Take the gap of Ir3Si5 to be about 1.2 eV. Bi2Ir has no gap: it is a metal. What is the gap of Ba8Al2IrO14? It is about 0.7 eV. IrOsY is a metal, with no gap. Ge10Ir4Lu5 has no gap: it is a metal. Ir3La7 is a metallic conductor, and has no gap. CeIrSn has no gap: it is a metal. Ir2Y is a metal, with no gap. CaIrO3 is known to have a gap of around 0.34 eV. TiIrSb's gap is 2.4 eV.